Another example is AgRhO₂, with a bandgap of around 1.7 eV. For AgIn0.95Sn0.05O2, the bandgap is approximately 2.05 eV. The conduction band of CsAgSe₄ lies 1.63 eV above its valence band. Eg(Ag₈GeTe₆) = 0.43 eV. AgTh₂ is a metal (Eg = 0 eV). With a bandgap of 1.2 eV, silver oxide is a semiconductor. Eg(silver sulphate (Ag₂SO₄)) = 3.86 eV. Take the bandgap of Ag0.5In0.5ZnS2 to be approximately 1.95 eV. The bandgap of silver indium oxide (AgInO₂) is around 1.92 eV. Silver tungstate (Ag₂WO₄) possesses a bandgap of about 3.21 eV.